[experimental] HBr (Fm-3m): unit cell = a = 5.76 Å, 23.9 Å³ per atom
[experimental] Pb0.987Cd0.013Te (Fm-3m, rock salt solid solution, 300 K): unit cell = a = 6.46 Å
[experimental] H2C2O (P212121, 105 K): unit cell = a = 4.78 Å, b = 9.36 Å, c = 12.44 Å, 9.3 Å³ per atom
[experimental] C8H7 (P21, 150 K): unit cell = 9.5 Å³ per atom